Bandgap
- Li: 0 eV
- Li2B4O7: 10.1 eV
- Li2PdO3: 2.29 eV
- Lu0.5Tb0.5VO4: 3.0 eV